Measured properties

[experimental] NbB2 (P6/mmm, powder, 295 K): Average Nb-B bond length at 295 K with about 15% of Nb sites vacant (refined B/Nb = 2.34), up from 2.426 Å in stoichiometric NbB2: value = 2.441 Å
[experimental] Cs2WCl6 (Fm-3m, 100 K): Site-averaged W–Cl bond length in oxygen-substituted Cs2WCl6, at composition Cs2WO1.08Cl4.92 (18% of Cl replaced by O), 100 K: value = 2.369 Å
[experimental] Mn2AlCo (F-43m, film, 69 nm): Out-of-plane lattice constant c (±0.09 Å) of a (001) film under in-plane biaxial compression to a = 5.66 Å on GaAs (about -2.7%; negative strain is compressive), up from a = c = 5.82 Å in the film annealed at 325 °C and relaxed to cubic: value = 5.97 Å
[experimental] NaF (Fm-3m, powder, 707 K): Cubic lattice constant reached on heating to 434 °C by NaH0.5F0.5 (NaF with half of its F replaced by H), which expands from 4.7407 Å at room temperature: value = 4.8363 Å
[experimental] MoN (P-6m2, powder): Lattice constant c of nitrogen-ordered P63mc MoN, made by high-pressure annealing of nitrogen-disordered MoN with the small WC-sized cell (c = 2.81 Å); the cell doubles along a and c on ordering: value = 5.6188 Å
[experimental] MgO (Fm-3m, powder, 295 K): Pd-O nearest-neighbour distance around Pd (as Pd4+) dissolved on Mg sites inside MgO grains, 0.2 wt% Pd from a tetraammine salt heated in air at 1073 K; shorter than the host's Mg-O distance of 2.11 Å: value = 2.05 Å
[experimental] MgO (Fm-3m, powder): Pd-Mg second-shell distance (coordination number 13.5) around isolated Pd cations in subsurface Mg sites of MgO, 0.095 wt% Pd, calcined in air at 700 °C: value = 3.01 Å